| Crystal | $E_g$ (eV) |
|---|---|
| Ag5IO6 | 1.4 |
| Ba2CoO2Ag2Se2 | 1.49 |
| Cs2FeAgCl6 | 1.55 |
| AgInS2 (chalcopyrite) | 1.9 |
| Ag5P(S2Cl)2 | 2.71 |
| Ag2BiO3 | 1.25 |